The conduction band of Gd₂FeSbO₇ lies approximately 2.15 eV above its valence band.

FeGa2.466Al0.534 is a narrow-gap material whose band gap is approximately 0.35 eV.

The band gap of diiron phosphide is 0 eV, as it is metallic.

The valence and conduction bands of iron tetraphosphide (FeP₄) are separated by around 0.32 eV.

For CsFe₂As₂, the band gap is zero.

Iron monoarsenide has no band gap: it is a metal.